Lanthanum lutetium oxide has a wider band gap (5.6 eV) than CsLi0.2W1.8O6 (3.5 eV).